AgIn5Te8 (alloy)
Gap: 0.99 eV

AgTe
Gap: 0.73 eV

Ag2Nb4O11
Gap: 3.1 eV

Ag2SnSe3
Gap: 0.81 eV

AgInSe2
Gap: 1.23 eV

PuAl2
Gap: 0 eV

CuAlTe2
Gap: 2.06 eV

Li3AlN2
Gap: 4.4 eV

CuAl0.5Ga0.5Se2
Gap: 2.21 eV

AlF3
Gap: 11.0 eV